The bandgap is 0 eV for CeIr2Si2, 1.49 eV for IrI3, 0.34 eV for Li2IrO3, 0 eV for Ir3Th7, 0 eV for Ir2La and 0 eV for UIrGa.